compound, source, unit cell
"H26C5N4O6 (P21, 293 K)", lab-measured, 8.4 Å³ per atom